bismuth sulfide iodide (BiSI)
Forbidden gap: 1.63 eV

dibismuth tetroxide
Forbidden gap: 2.0 eV

bismuth tin oxide
Forbidden gap: 2.75 eV

BiI0.3Br0.7
Forbidden gap: 0.2 eV

BiRhO₃
Forbidden gap: 1.3 eV

bismuth(III) iodide (BiI₃)
Forbidden gap: 1.7 eV

Pb₇Bi₄Se₁₃
Forbidden gap: 0.29 eV

Hg₃Bi₂S₂Cl₈
Forbidden gap: 3.26 eV

BaZr0.9999Bi0.0001O3
Forbidden gap: 4.9 eV

PtBiSe
Forbidden gap: 0 eV